Laboratory data

formula, source, ordered moment [μB]
"MnPS3 (C2/m, by neutron diffraction, for Mn)", experimental, 4.43
"NiTa2O6 (P42/mnm, powder, for Ni, 1.5 K)", experimental, 1.6
"NdFe4Sb12 (Im-3, filled skutterudite, LaFe4P12-type, for Nd)", experimental, 2.04
"YbMn6Ge6 (P6/mmm, powder, for Mn, 300 K)", experimental, 1.78
"Er(MnSi)2 (I4/mmm, powder, for Er, 1.8 K)", experimental, 8.9
"Ba2YRuO6 (Fm-3m, at 5 K, by neutron diffraction, on a powder, for Ru)", experimental, 2.56
"Mn2P2S6 (C2/m, powder, monoclinic layered, antiferromagnetic, for Mn)", experimental, 4.43
"CrPbO3 (Pm-3m, for Cr)", experimental, 1.9
"Cu0.918Mg0.082GeO3 (Pmma, for Cu, 1.3 K)", experimental, 0.16
"ErAgSb2 (P4/nmm, powder, for Er)", experimental, 7.45
"MnSO4 (Cmcm, powder, for Mn, 4.2 K)", experimental, 4.8
"U2Fe3Ge (P63/mmc, hexagonal ternary Laves phase with Kagome lattice, for U)", experimental, 0.45
"Mn3Sn2 (Pnma, powder, for Mn)", experimental, 3
"Tb3Co3.25Al0.75 (Cmcm, for Tb, 1.5 K)", experimental, 9
"Tm0.96Te (Fm-3m, for Tm)", experimental, 2.3
"PuPd3 (Pm-3m, below 24 K, by neutron diffraction, for Pu)", experimental, 0.8
"FeAu (P4/mmm, film, for Fe)", experimental, 2.5
"LiCrGe2O6 (P21/c, powder, monoclinic pyroxene, low-temperature, for Cr)", experimental, 2.33
"Ba4Ru3O10 (Cmce, powder, for Ru)", experimental, 1
"Np(SiRu)2 (I4/mmm, for Np)", experimental, 1.5
"Yb(FeGe)6 (P6/mmm, roughly, below 63 K, by neutron diffraction, on a single crystal, for Fe)", experimental, 1.5
"Sr2CrSbO6 (P-1, powder, for Cr, 2 K)", experimental, 2.368
"ErRuSi (Pnma, at 1.6 K, by neutron diffraction, on a powder, for Er)", experimental, 5.9
"CaCu2O3 (Pmmn, orthorhombic pseudo-ladder, for Cu)", experimental, 0.2